SiSn₂S₄ is a semiconductor with a gap of 2.0 eV. It takes around 2.5 eV to lift an electron across the gap of Al₄SiC₄. For SiAs, the gap is about 1.45 eV. What is the gap of SmCo₉Si₄? It has none, as it is a metal. Bi₁₂SiO₂₀ is a wide-gap material whose gap is 3.25 eV. Ag₈SiSe₆ is a semiconductor with a gap of 0.97 eV. Ca₂Si is a semiconductor with a gap of about 0.9 eV. Another example is Y₂SiO₅, with a gap of 6.69 eV. The gap of LaIrSi is 0 eV, as it is metallic. For MnSi, the gap is zero.